How wide is the band gap in Ba₂YGaTe₅? It's around 1.08 eV. The accepted value for the band gap of YBa₂Cu₃O₆ is approximately 1.7 eV.